silver sulfate
Band-gap energy: 3.86 eV

CsAgSe4
Band-gap energy: 1.63 eV

argentous oxide
Band-gap energy: 1.2 eV

AgGa0.5In0.5Se2
Band-gap energy: 1.4 eV